Bismuth selenobromide's energy gap is 1.5 eV. Hg3AsSe4Br possesses an energy gap of approximately 2.1 eV. What is the energy gap of GdMo6Se8? It has none, as it is a metal. The accepted value for the energy gap of Sr3Ge2O4Se3 is 2.96 eV. EuCu2SnSe4 is a semiconductor with an energy gap of around 1.55 eV. For Pb2NbO2(SeO3)2Cl, E_g = 3.67 eV. E_g(GaS0.37Se0.63) = 2.24 eV. The energy gap is 1.87 eV in CuGaS0.5Se1.5, against 1.28 eV in Ge2SeS. Ba2GaSe4's energy gap is around 1.63 eV.